Another example is Sr₂Sb₂S₃O₂, with a bandgap of 2.44 eV. The valence and conduction bands of SrZnSnS₄ are separated by about 2.83 eV. The valence and conduction bands of Sr₂Mg(BO₃)₂ are separated by 7.21 eV. How wide is the bandgap in MgSrSnSe₄? It's 1.8 eV. SrCo₂Al₉ is metallic, so its bandgap is 0 eV. Sr₂FeMoO₆ is a metal, with no bandgap. Sr₃MgSi₂O₈ has a 5.96 eV bandgap. For Sr₂GaNbO₆, the bandgap is 3.8 eV. SrCdSiS₄ is a wide-gap material. Its bandgap is about 3.61 eV. The accepted value for the bandgap of Ag₂SrGeS₄ is around 1.73 eV.